Reported measurements

- ZnTe (F-43m, film, 461 nm, UV-Vis absorption): band gap (measured) 2.19 eV
- Sr18Ge9O5S31 (R3, powder, rhombohedral polar chiral oxysulfide, UV-vis-NIR diffuse reflectance): band gap (measured) 3.61 eV
- NdNiO3 (P21/c, insulating perovskite, optical measurement): band gap (measured) 0.2 eV
- CuBiSeCl2 (Pnma, powder, diffuse reflectance, 300 K): band gap (measured) 1.33 eV
- Ca2FeOsO6 (P21/c): band gap (measured) 1.2 eV
- GaN0.999995C0.000005 (F-43m, film, photoluminescence excitation edge, 10 K): band gap (measured) 3.31 eV
- ZnS (F-43m, free exciton by contactless electroreflectance plus 41 meV binding energy from PL quenching, 300 K): band gap (measured) 3.72 eV
- InSb (F-43m, film, Absorption edge from FTIR transmission and reflection at room temperature): band gap (measured) 0.17 eV
- Cs2AgBiCl6 (Fm-3m, powder, cubic double perovskite, optical absorption): band gap (measured) 2.77 eV
- Si3N4 (Fd-3m, powder, soft X-ray emission and absorption): band gap (measured) 4.85 eV
- Ba0.99Eu0.01Li2Al2Si2N6 (P4/ncc, UV/vis reflectance edge): band gap (measured) 4.6 eV
- TiO2 (I41/amd, film, anatase, UV-vis absorption): band gap (measured) 3.32 eV
- Cu2.07Zn1.06Ge0.86Si0.10Se4 (I-4, diffuse reflectance): band gap (measured) 1.36 eV
- Sr2GaO3CuSe (P4/nmm, powder, diffuse reflectance): band gap (measured) 1.86 eV
- SnS2 (P-3m1, film, 2H hexagonal (CdI2 type), UV-Vis transmittance): band gap (measured) 2.17 eV
- ZrNiSn0.97Sb0.03 (F-43m, doped, half-Heusler, ARPES, 17 K): band gap (measured) 0.66 eV
- K2La2Ti3O10 (I4/mmm, powder, diffuse reflectance): band gap (measured) 3.63 eV
- SrTiO3 (I4/mcm, perovskite, optical absorption, 3 K): band gap (measured) 3.26 eV
- CuInS1.7Se0.3 (I-42d, nanostructure, absorption edge of a dispersion in toluene): band gap (measured) 1.35 eV
- Fe2TiSi (Fm-3m, film, full Heusler L2_1, optical absorption (FTIR and UV/Vis), 300 K): band gap (measured) 0.4 eV
- Mn0.47Zn0.53SiN2 (Pna21, wurtzite-type superstructure, orthorhombic, diffuse reflectance, 300 K): band gap (measured) 3.8 eV
- InCuS2 (F-43m, optical absorption): band gap (measured) 1.5 eV
- Sn0.873In0.127O2 (P42/mnm, film, UV-Vis transmission): band gap (measured) 3.78 eV
- CuFe0.9467Mn0.0533O2 (R-3m, 3-layer polytype, diffuse reflectance): band gap (measured) 1.3 eV